MnO
Band-gap energy: 3.6 eV

MnTa4S8
Band-gap energy: 0 eV

Ca5MnPb3
Band-gap energy: 0 eV

Zn0.12Mn0.88Ga2Se4
Band-gap energy: 2.65 eV

Mn2O3
Band-gap energy: 0.45 eV

LaMnPO
Band-gap energy: 1.0 eV